Table 3. Bandgap of some solids
Material	E_g (eV)
PdP2	0.65
Y2PdGe3	0
Bi2Pd(SeO3)4	2.06
Ca3Pd4Bi8	0
Pd2HfAl	0
Pd3Ag2S	0
ScPdSb	0.23
As3Pd5	0
Pd2Sn	0
PdSi	0